Tl2O3
Band gap: 1.4 eV

Tl2Ge2S5
Band gap: 2.6 eV

Tl4PbSe3
Band gap: 0.34 eV

TlSbP2Se6
Band gap: 1.68 eV

TlSn2I5
Band gap: 2.14 eV

AgTlS2
Band gap: 1.1 eV

ScTlS2
Band gap: 1.51 eV

PtTl2
Band gap: 0 eV

Tl2Ge2Se5
Band gap: 2.0 eV

Tl3Bi3(PS4)4
Band gap: 1.88 eV